Laboratory data

Zr5AlSn3 (P63/mcm) by measurement -> unit cell a = 8.655 Å, c = 5.871 Å
Nd2Co2AlC (Immm) by measurement -> unit cell a = 4.117 Å, b = 6.113 Å, c = 8.792 Å
LiV3O8 (P21/m) by measurement -> unit cell 11.48 Å³ per atom
CaB6 (Pm-3m) by measurement -> unit cell a = 4.152 Å
GdFe3.96Al8 (I4/mmm) by measurement -> unit cell a = 8.77 Å, c = 5.044 Å
C7H7IO2 (P21, 100 K) by measurement -> unit cell 11.29 Å³ per atom
Cr2P (Imm2) by measurement -> unit cell a = 6.61 Å, b = 10.402 Å, c = 6.337 Å, 12.10 Å³ per atom
BaFeH6C5N6O4 (P1, 105 K) by measurement -> unit cell 13.86 Å³ per atom
BaMgF4 (Cmc21, powder, 10 K) by measurement -> unit cell a = 4.119 Å, b = 14.463 Å, c = 5.812 Å
Rb2TeI6 (P4/mnc) by measurement -> unit cell a = 8.136 Å, c = 11.81 Å
Nb5P4Pd4 (I4/m, 295 K) by measurement -> unit cell a = 10.306 Å, c = 3.637 Å, 14.86 Å³ per atom
Ce2Ni2In (P4/mbm, polycrystal) by measurement -> unit cell a = 7.53 Å, c = 3.722 Å
Sm2Ge5Ru3 (P4/mnc, 298 K) by measurement -> unit cell a = 10.982 Å, c = 5.777 Å, 17.42 Å³ per atom
Gd3OsO7 (Cmcm) by measurement -> unit cell a = 10.673 Å, b = 7.404 Å, c = 7.423 Å, 13.33 Å³ per atom
CdHg(SCN)4 (I-4) by measurement -> unit cell a = 11.487 Å
Bi7Te3 (R-3m, powder) by measurement -> unit cell a = 4.472 Å
NdRh6Ge4 (P-6m2) by measurement -> unit cell c = 3.837 Å
K2PdCl4 (P4/mmm) by measurement -> unit cell a = 7.026 Å, c = 4.08 Å, 28.77 Å³ per atom
YFe0.5Ni1.5Si2 (I4/mmm) by measurement -> unit cell a = 3.943 Å
CeCu2Si2 (I4/mmm, 198 K) by measurement -> unit cell a = 4.092 Å, c = 9.91 Å, 16.59 Å³ per atom
Y4Zr3O12 (R-3) by measurement -> unit cell a = 9.729 Å, c = 9.103 Å
HoVO4 (I41/amd) by measurement -> unit cell a = 7.06 Å, c = 6.25 Å, 12.98 Å³ per atom
CH3O2N4 (C2/m, 173 K) by measurement -> unit cell 9.45 Å³ per atom
Pd5InAs (P4/mmm, powder) by measurement -> unit cell a = 3.987 Å, c = 6.985 Å